K2Sn2S5 is a semiconductor whose bandgap is about 2.36 eV. Going from K2Fe4O7 to K2ZnSn2Se6, the bandgap rises from 1.44 eV to 1.71 eV. KNiF3 is an insulator with a bandgap of about 6.2 eV. The bandgap of KTa0.5Nb0.5O3 is 3.6 eV. It takes about 1.91 eV to lift an electron across the bandgap of KV3O8. KHg is metallic, so its bandgap is 0 eV. KH2PO4 is known to have a bandgap of 7.0 eV. The bandgap in KSmGeSe4 amounts to 2.2 eV. The accepted value for the bandgap of NaK3Sn3Se8 is around 2.2 eV.